For Ag1.5Cu1.5PS4, E_g = 2.37 eV. The conduction band of Ag₂Nb₄O₁₁ lies 3.1 eV above its valence band. It takes 2.89 eV to lift an electron across the bandgap of Na0.3K0.7Ag2PS4. It takes 3.0 eV to lift an electron across the bandgap of AgI (wurtzite). Take the bandgap of Ag₂CdSiS₄ to be approximately 2.56 eV. AgAlGeSe₄'s bandgap is around 2.02 eV. AgIn₂ is metallic, so its bandgap is 0 eV. AgF₂ is a semiconductor whose bandgap is approximately 2.2 eV. AgMo₆S₈ is metallic, so its bandgap is 0 eV. CsZnAgS₂ is characterized by a bandgap of approximately 2.12 eV.